For Pb5(VO4)3Cl, Eg = 2.99 eV. SiH0.8O0.1Cl0.1 is a semiconductor whose band gap is 2.53 eV. NaBi3O4Cl2 (Eg = 3.04 eV) is a wide-gap material. The conduction band of BiSCl lies around 1.89 eV above its valence band.